Measured properties

| composition | value [meV], measured |
|---|---|
| InP (P63mc, nanostructure, 15 K): Band gap of wurtzite InP minus that of zinc-blende InP, from the photoluminescence peaks of single nanowires of each phase at 15 K (1.49 eV in wurtzite, 1.418 eV in zinc blende). Positive means wurtzite has the wider gap, so the gap falls on going from wurtzite to zinc blende | 80 |